Cu2CdSiS4 has a band gap of 2.45 eV. With a band gap of approximately 2.44 eV, Cs2Sn2S6 is a semiconductor. Cobalt disulphide (CoS2) is a metallic conductor, and has no band gap. The valence and conduction bands of Li2NiSn3S8 are separated by around 1.35 eV. With a band gap of about 0.6 eV, AgBi3S5 is a semiconductor. For aluminium sulfide (Al2S3), Eg = 4.1 eV.